Band gap
- PtSb2: 0.1 eV
- Cs3Sb2Br9: 2.36 eV
- Ba4SiSb2Se11: 1.43 eV
- CrSb2: 0.16 eV
- LaAgSb2: 0 eV
- BaMn2Sb2: 0.41 eV